Pb₅(VO₄)₃Cl
Band gap: 2.99 eV

RbV₃Sb₅
Band gap: 0 eV

YbV₂BiO₈
Band gap: 2.6 eV

RbCu₂VS₄
Band gap: 1.45 eV

V₃Al
Band gap: 0 eV

ScV0.3P0.7O4
Band gap: 3.94 eV